Reported measurements

Cu2HgI4 (P-42m) by measurement -> unit cell a = 6.08 Å, c = 6.135 Å, 32.40 Å³ per atom
SbAsH9C4SCl2O3F3 (P21/c, 193 K) by measurement -> unit cell 13.90 Å³ per atom
NpIr2 (Fd-3m) by measurement -> unit cell a = 7.483 Å, 17.46 Å³ per atom
PrNi4Ga (P6/mmm, powder, hexagonal CaCu5 type, 300 K) by measurement -> unit cell a = 5.016 Å, c = 4.057 Å
SbF4 (P21/c) by measurement -> unit cell 15.59 Å³ per atom
Y0.7Bi0.3FeO3 (Pnma, orthorhombic perovskite, Pnma setting, 300 K) by measurement -> unit cell a = 5.312 Å, b = 5.588 Å, c = 7.641 Å
C6H12N2PdS4 (P-1, 295 K) by measurement -> unit cell a = 6.482 Å, b = 7.034 Å, c = 7.68 Å
CeIrAl4Si2 (P4/mmm, 295 K) by measurement -> unit cell a = 4.233 Å, c = 8.035 Å
C9H12NO2 (P1, 173 K) by measurement -> unit cell 9.24 Å³ per atom
SnH6C3I3NO (P-1, 120 K) by measurement -> unit cell 18.02 Å³ per atom
C9H8Br2O3 (P21, 100 K) by measurement -> unit cell 11.20 Å³ per atom
V0.65Mo0.35O2 (P42/mnm, 300 K) by measurement -> unit cell a = 4.636 Å, c = 2.864 Å
Ag (Fm-3m) by measurement -> unit cell a = 4.086 Å, 17.06 Å³ per atom
Ti0.98Zn0.02O2 (I41/amd, nanostructure) by measurement -> unit cell a = 3.791 Å, c = 9.5 Å
Li3AsO4 (Pnma, powder) by measurement -> unit cell c = 5.05 Å
U4Re7Si6 (Im-3m) by measurement -> unit cell a = 8.224 Å, 16.36 Å³ per atom
Be3N2 (Ia-3) by measurement -> unit cell a = 8.145 Å, 6.75 Å³ per atom
TiCu (P4/mmm) by measurement -> unit cell a = 3.14 Å, c = 2.856 Å, 14.08 Å³ per atom
Tm4Si2S3O7 (I41/amd) by measurement -> unit cell a = 11.581 Å, c = 13.412 Å, 14.05 Å³ per atom
ZrRu2 (P63/mmc) by measurement -> unit cell a = 5.141 Å, c = 8.509 Å, 16.23 Å³ per atom
Th3Sb4 (I-43d) by measurement -> unit cell a = 9.366 Å
MnCuSb (F-43m, powder) by measurement -> unit cell a = 6.097 Å
C8H7BrO2Ru (P-1, 298 K) by measurement -> unit cell 12.71 Å³ per atom
Sr4Zn3F14 (Cm, 294 K) by measurement -> unit cell 13.49 Å³ per atom